Table 3. Bandgap of some solids
Material	Eg (eV)
Ga0.4In1.6Se3	2.04
CuSe₂Cl	1.45
Ag₂BaSnSe₄	1.42
TaSSe	0